CaNi2 is a metal, with no forbidden gap.

For CaV2O4, $E_g$ = 0.07 eV.

CaPd2Ge2 has no forbidden gap: it is a metal.

Take the forbidden gap of CsCa2Nb3O10 to be about 3.65 eV.

$E_g$(Ca5In2Sb6) = 0.64 eV.

For V6C5, the forbidden gap is zero.